Cd3Se3O10
Bandgap: 4.39 eV

WSe2
Bandgap: 1.2 eV

SnS1.6Se0.4
Bandgap: 1.9 eV

K3Rb3Zn4Sn3Se13
Bandgap: 2.6 eV

TlErP2Se6
Bandgap: 2.13 eV

Al0.28In1.72Se3
Bandgap: 2.0 eV

SnS1.4Se0.6
Bandgap: 1.65 eV

SrSe
Bandgap: 3.81 eV

BaZnSnSe4
Bandgap: 1.88 eV

LaSe
Bandgap: 0 eV